Table 4. Band gap of some solids
Material	$E_g$ (eV)
cadmium germanium arsenide	0.53
BaCo2As2	0
Pb19As26S58	1.59
K7TaAs4	1.8